U2Pt2In
Band gap: 0 eV

ThPt2B2C
Band gap: 0 eV

CePt2In7
Band gap: 0 eV

Ce3Pt3Sb4
Band gap: 0.08 eV

Cu3Pt
Band gap: 0 eV

UPtGa5
Band gap: 0 eV

PtSbS
Band gap: 0 eV

plutonium monosulfide
Band gap: 0.24 eV

PuPt3
Band gap: 0 eV

PuRu2
Band gap: 0 eV